Table 4. Bandgap of some solids
Material	Eg (eV)
B₂S₃	3.7
LiBO₂	7.56
Ba₂Ca(BO₂)₆	6.97
Ba₂Mg(BO₂)₆	6.97